Cs3Bi1.2Sb0.8Br9 (P-3m1, absorption edge) | measured | optical gap 2.5 eV
TlBiP2S6 (P21, at 298 K, by diffuse reflectance) | measured | optical gap 1.8 eV
KF (Fm-3m, lowest absorption peak) | measured | optical gap 9.8 eV
CuAlBr2Cl2 (P-42c, diffuse reflectance onset) | measured | optical gap 4.4 eV
Cs2NaFeCl6 (Fm-3m, at 90 K, by optical absorption, on a single crystal) | measured | optical gap 2.5 eV
BaCu2Se2 (Pnma, roughly, at room temperature, by optical transmission and diffuse reflectance, on a polycrystal) | measured | optical gap 1.8 eV
LiI (P63mc, film, exciton spectrum) | measured | optical gap 6.1 eV